| Material | $E_g$ (eV) |
|---|---|
| Zr₄Al₃ | 0 |
| CeCuAl₃ | 0 |
| AuAl₂ | 0 |
| NaAlSi | 0 |